MoAl₃
Band gap: 0 eV

AlAu₄
Band gap: 0 eV

Al₂Pt
Band gap: 0 eV

Al0.4Ga0.6Sb
Band gap: 1.16 eV

CuAlBrCl₃
Band gap: 4.39 eV

americium (Am)
Band gap: 0 eV